CoTeO4
Gap: 2.42 eV

CoLu3
Gap: 0 eV

LaCo2P2
Gap: 0 eV

CoP2
Gap: 0.34 eV

Li2CoSn3S8
Gap: 1.36 eV

CoCr2O4
Gap: 2.5 eV